The valence and conduction bands of cesium magnesium triiodide (CsMgI3) are separated by about 4.8 eV. Cs2WO1.3Cl4.7's band gap is around 1.35 eV. Another example is cesium antimony bromide, with a band gap of about 2.36 eV. Cs3Cu2I5 is a wide-gap material with a band gap of around 3.8 eV. Cesium magnesium chloride (CsMgCl3) has a 8.5 eV band gap. The band gap of Cs2AgTlCl6 is approximately 1.96 eV.